Measured properties

compound & method & bulk modulus [GPa] \\
\hline
MgSiN2 (Pna21, powder) & experiment & 184 \\